Nb3Br8 possesses a band gap of around 0.37 eV.

CsPbBr2.4Cl0.6 has a 2.41 eV band gap.

Consider CsSnBr2.01Cl0.99, which has a band gap of around 2.1 eV.

The band gap in Pb2BO3Br amounts to around 3.33 eV.